SrZnSiSe4 ($E_g$ = 1.93 eV) is a semiconductor. Ca(ZnSb)2 possesses a band gap of approximately 0.26 eV. Cu2ZnGeS4 (orthorhombic) is characterized by a band gap of 2.1 eV. ZnP2 (P41212) has a 2.21 eV band gap. Zinc telluride (ZnTe) exhibits a band gap of about 2.26 eV. Sr2ZnGe2OS6 ($E_g$ = 3.3 eV) is a wide-gap material. The band gap of Zn3WN4 is approximately 4.0 eV. V2Zn3O8 is a semiconductor whose band gap is 2.96 eV. For ZnCd2Se3, the band gap is around 1.99 eV. The band gap of zinc metastannate is 3.5 eV.